AgMo₆Se₈ has no band gap: it is a metal. TlSbP₂Se₆ is known to have a band gap of 1.68 eV. Take the band gap of CsInSe₂ to be 2.81 eV. Manganese selenophosphate (MnPSe₃) is a semiconductor whose band gap is approximately 2.27 eV. Take the band gap of Ag₂BaSnSe₄ to be approximately 1.42 eV. The accepted value for the band gap of AgFeSe₂ is 0.23 eV. The accepted value for the band gap of Cu2CdGeS2.4Se1.6 is around 1.75 eV. K0.8Fe1.6Se2 has a 0.5 eV band gap. The conduction band of CsCuPSe₃ lies 2.44 eV above its valence band. The band gap in silver(I) selenite amounts to about 3.72 eV.